LaMo₆Se₈
Band gap: 0 eV

La₃Sb₄Au₃
Band gap: 0.15 eV

Co₄La₃Sn₁₃
Band gap: 0 eV

La₃TaO₇
Band gap: 4.6 eV

La₄Se₃O₄
Band gap: 1.89 eV

La₂TiZnO₆
Band gap: 3.9 eV